Some typical values of the gap are 0 eV for Hg2Mg, 1.6 eV for Cu2MgSnS4, 0 eV for MgZn5, 6.89 eV for Ba1.9Eu0.1MgSi2O7, 0.22 eV for MgTi(NiSb)2 and 4.09 eV for MgSn(OH)6.